| Crystal | $E_g$ (eV) |
|---|---|
| CuInGeSe4 | 1.26 |
| PbTe0.65Se0.35 | 0.3 |
| Hg0.316Cd0.684Se | 1.03 |
| Ba2GdInSe5 | 2.24 |